CsIO3 has a 4.2 eV forbidden gap.

E_g(Zn0.9Ga0.1N0.1O0.9) = 2.82 eV.